Values from experiment

MnCd3Te4 (F-43m): temperature coefficient of the band gap | experimental | value -5.98 1e-4 eV/K
CdTe (F-43m): temperature coefficient of the band gap | experimental | value -3.68 1e-4 eV/K